Sr2Ni0.8Zn0.2TeO6 is a wide-gap material with a band gap of about 3.76 eV.

Eg(V₂Zn₃O₈) = 2.96 eV.